The band gap of CsZn0.25W1.75O6 is 3.5 eV. Take the band gap of zinc selenogallate (ZnGa2Se4) to be about 2.2 eV. Zinc metal is a metal, with no band gap. How wide is the band gap in Zn0.11Cd0.89Se? It's around 1.82 eV. Cu5Zn8 is metallic, so its band gap is 0 eV. Consider zinc manganese oxide, which has a band gap of approximately 1.7 eV. What is the band gap of Sr2ZnO2Cl2? It is around 3.66 eV. ZnCd2Se3 is a semiconductor whose band gap is approximately 1.99 eV. The band gap of ZnLa2Se4 (1.86 eV) is narrower than that of zinc aluminum sulfide (3.42 eV).